By experiment, one obtains for CsAu3S2 (P-3m1) a unit cell of c = 5.08 Å.